[experimental] LaCrSb3 (Pbcm, powder): Ferromagnetic Curie temperature of polycrystalline LaCrSb3 with V on 10% of the Cr sites (133 K without V): value = 110 K
[experimental] Mn3ZnC (Pm-3m, powder): Temperature below which ferromagnetic, Zn-deficient Mn3ZnC becomes a non-collinear ferrimagnet with an antiferromagnetic component (T_N): value = 219 K
[experimental] YbP (Fm-3m): Néel temperature (antiferromagnetic order) of stoichiometric YbP, Yb:P = 1:1.00 ± 0.01, in zero field: the reference without deliberate P vacancies, for comparison with P-deficient YbP0.84: value = 0.53 K
[experimental] FePd3 (Pm-3m): Curie temperature at ambient pressure, below which L12-ordered FePd3 is ferromagnetic (Fe spins parallel): value = 545 K
[experimental] Ni2GeO4 (Fd-3m, powder): Upper Néel temperature TN1, the first of two steps by which the paramagnet orders antiferromagnetically on cooling, with k = (1/2,1/2,1/2): value = 12.13 K
[experimental] NaMnF4 (P21/c, powder): Néel temperature (±0.5 K) below which the Mn spins order antiferromagnetically, with antiparallel coupling between adjacent MnF4 layers (magnetic cell doubled along a) and a weak ferromagnetic component: value = 13 K
[experimental] Mn5Si3 (P63/mcm, polycrystal): Néel temperature (paramagnetic to antiferromagnetic) of Mn4FeSi3, with 20% of Mn replaced by Fe (100 K without Fe): value = 89 K
[experimental] CrCuSe2 (R3m, polycrystal): Néel temperature (long-range non-collinear antiferromagnetic order) with all Se replaced by S, CuCrS2; CuCrSe2 shows only a rounded susceptibility maximum near 55 K: value = 40 K
[experimental] MgB2 (P6/mmm): Superconducting transition temperature of MgB2 with 3.6% of the Mg replaced by Fe, in a crystal whose Fe is non-magnetic (38.8 K undoped): value = 33.1 K
[experimental] Nb3CrS6 (P6322): Chiral helimagnetic ordering temperature of CrxNb3S6 with 1.8% of the Cr missing (x = 0.982). It equals that at x = 0.992 and is the highest of the series; more Cr vacancies lower it: value = 133 K
[experimental] Mn2Au5 (C2/m): Paramagnetic Curie-Weiss temperature of antiferromagnetic Au5Mn2, from the susceptibility above its Néel point; not an ordering temperature (positive means the summed Mn-Mn exchange is ferromagnetic): value = 100 K
[experimental] CrAu4 (I4/m): Néel temperature of chemically ordered CrAu4 (approximate): the Cr spins order antiferromagnetically, not ferromagnetically, below it: value = 380 K
[experimental] TaSe2 (P63/mmc, 3-layer polytype): Superconducting transition temperature of TaSe2 after the change from 2H to 3R stacking, at ambient pressure (absolute value; onset 2.93 K, zero resistance 2.65 K): value = 2.8 K
[experimental] BaTiO3 (R3m, powder): Temperature of the rhombohedral-to-orthorhombic ferroelectric transition with 5% of Ti replaced by Hf (x = 0.05), up from 205 K without Hf: value = 260 K
[experimental] Cr (Im-3m): Néel temperature (incommensurate spin-density-wave antiferromagnetic order) of Cr with 2 at.% V in place of Cr, lowered from 311 K in pure Cr: value = 145 K
[experimental] MgCu2O3 (Pmmn): Antiferromagnetic ordering temperature of Mg(1-x)Li(x)Cu2O3 at x = 0.30, down from 94 K without Li; Li nominally replaces Mg, and site exchange puts some Li and Mg on Cu sites in the Cu2O3 planes: value = 7.5 K